What is the bandgap of CsSnBrCl2? It is 2.42 eV. Going from SrHgSnS4 to Rb2SnBr3Cl3, the bandgap rises from 2.72 eV to 3.14 eV. With a bandgap of 2.4 eV, tin(II) iodide is a semiconductor. For Cs2SnAs2Se9, $E_g$ = 1.45 eV. How wide is the bandgap in tin dichloride (SnCl2)? It's around 3.9 eV.